Measured properties

| formula | value [at.% Ni], lab-measured |
|---|---|
| MnAl (P4/mmm, film): Approximate Ni content up to which the magnetisation and polar Kerr rotation of epitaxial tau-(Mn,Ni)Al films stay constant as Ni replaces Mn; both fall with more Ni | 12 |